$E_g$(CdIn2Se2S2) = 1.95 eV. The conduction band of CdIn2S4 lies around 2.28 eV above its valence band. For Cu2CdGeSe4, $E_g$ = 1.2 eV. The band gap of CdAg is 0 eV, as it is metallic. CdCr2Se4 is known to have a band gap of 1.3 eV. How wide is the band gap in Cd0.9432Zn0.0568Te? It's 1.55 eV. Another example is CsCdCeSe3, with a band gap of 2.4 eV. Zn0.11Cd0.89Se has a wider band gap (1.82 eV) than Cd0.877Zn0.123Te (1.58 eV). For Cd0.97Be0.03Te, $E_g$ = 1.61 eV.